C42H28 (P21/c, 173 K) | measured | unit cell a = 8.74 Å, b = 10.125 Å, c = 15.635 Å
Sr0.96Y0.04TiO3 (Pm-3m) | measured | unit cell a = 3.902 Å